The band gap is 0.17 eV for GaV4Se8 and 1.4 eV for RhSeCl.